The band gap is 4.52 eV for Sc(IO₃)₃, 5.58 eV for BaBrI, 2.04 eV for Tl₆SI₄ and 4.33 eV for Cs₃ZnI₅.